Experimental results

Nd3Co13B2 (P6/mmm) | lab-measured | unit cell a = 5.072 Å, c = 10.784 Å
CsMn1.18Ag0.64Te2 (I4/mmm) | lab-measured | unit cell a = 4.52 Å, c = 15.484 Å
Al2SiO5 (P-1) | lab-measured | unit cell 8.97 Å³ per atom
EuCdPd (Pnma) | lab-measured | unit cell a = 7.459 Å, b = 4.398 Å, c = 8.637 Å, 23.61 Å³ per atom
Ba(AgS)2 (P-3m1) | lab-measured | unit cell a = 4.386 Å, c = 7.194 Å
C2H4N3 (P212121, 300 K) | lab-measured | unit cell a = 7.242 Å, b = 7.249 Å, c = 12.642 Å, 9.22 Å³ per atom
LiFeBO3 (P21/c, 293 K) | lab-measured | unit cell 9.70 Å³ per atom
Sc2Se3O10 (P21/c, 298 K) | lab-measured | unit cell 14.50 Å³ per atom
H5C3N2 (P21/c, 163 K) | lab-measured | unit cell 8.27 Å³ per atom
Cd3As2 (I41/acd, low-temperature tetragonal, ordered defect antifluorite, 100 K) | lab-measured | unit cell a = 12.633 Å, c = 25.427 Å
Li3AlMo2As2O14 (P-1, 298 K) | lab-measured | unit cell 11.31 Å³ per atom
H2C3S2 (P21/c, 98 K) | lab-measured | unit cell 13.85 Å³ per atom